Laboratory data

- Nd2Fe2O3Se2 (I4/mmm, of the Fe moments, by Mössbauer spectroscopy, for Fe): Néel temperature (measured) 88.3 K
- ErCrO3 (Pnma, of the Cr moments, by magnetisation, on a powder, for Cr): Néel temperature (measured) 133 K
- CeZn2 (Imma): Néel temperature (measured) 7.5 K
- USb2 (P4/nmm, from the thermal expansion, on a single crystal): Néel temperature (measured) 202.3 K
- InPdTm (P-62m, from the specific heat, on a polycrystal): Néel temperature (measured) 2.65 K
- BaMn2O3 (Immm, from the heat capacity, on a single crystal): Néel temperature (measured) 184 K
- MnCuSb (F-43m, from the magnetisation and heat capacity, on a single crystal): Néel temperature (measured) 55 K
- BaCoSO (Cmcm, from specific heat and magnetic susceptibility): Néel temperature (measured) 222 K
- TbScO3 (Pnma, by magnetisation and specific heat, on a single crystal): Néel temperature (measured) 2.53 K
- U2RhIn8 (P4/mmm, by specific heat and magnetisation, on a single crystal): Néel temperature (measured) 117 K
- Ca4IrO6 (R-3c, by muon spin rotation, on a polycrystal): Néel temperature (measured) 13.8 K
- DyAsRuO (Pmmn, roughly, of the Dy moments, by magnetic susceptibility and heat capacity, for Dy): Néel temperature (measured) 10.5 K
- TbTiSi (P4/nmm, of the Tb moments, for Tb): Néel temperature (measured) 286 K
- K2NiF4 (I4/mmm, roughly): Néel temperature (measured) 96 K
- U2Pd2In (P4/mbm, from the maximum in resistivity, on a single crystal): Néel temperature (measured) 37.5 K
- MnH2Cl2O (Pnma, from the heat capacity): Néel temperature (measured) 2.18 K
- Er2Ti2O7 (Fd-3m, from the specific heat's peak, on a single crystal): Néel temperature (measured) 1.23 K
- Ba2Y(CuO2)3 (P4/mmm, by neutron diffraction, on coaligned single crystals): Néel temperature (measured) 420 K
- UIrGe (Pnma, by electrical resistivity, on a single crystal): Néel temperature (measured) 16.5 K
- MnTe2 (Pa-3, roughly, from the magnetisation's temperature dependence, on a single crystal): Néel temperature (measured) 87 K
- HoB2C2 (P4/mbm, to an incommensurate magnetic phase, by ultrasonic measurement, on a single crystal): Néel temperature (measured) 5.9 K
- CeAuSb2 (P4/nmm, by resistivity and heat capacity, on single crystals): Néel temperature (measured) 6.6 K
- RbFeS2 (C2/c): Néel temperature (measured) 188 K
- Ni3(PO4)2 (P21/c, roughly): Néel temperature (measured) 17.1 K
- SmAlGe (I41md, by magnetic susceptibility, on a single crystal): Néel temperature (measured) 5.9 K
- Mn6Ni16Si7 (Fm-3m, of the Mn moments, by magnetic susceptibility, on a single crystal, for Mn): Néel temperature (measured) 197 K
- Ba2CoS3 (Pnma, by susceptibility and heat capacity, on a polycrystal): Néel temperature (measured) 46 K
- LaTiO3 (Pnma, by SQUID magnetometry, on a nearly stoichiometric sample): Néel temperature (measured) 146 K
- FePS3 (C2/m, by magnetic susceptibility, on a single crystal): Néel temperature (measured) 118 K
- Li2MnO3 (C2/m, roughly, by magnetisation, on a single crystal): Néel temperature (measured) 36.5 K
- NdCuSi (P63/mmc, roughly, by electrical resistivity, on a polycrystal): Néel temperature (measured) 3.2 K
- GdAuMg (P-62m, roughly, by heat capacity, on a polycrystal): Néel temperature (measured) 81 K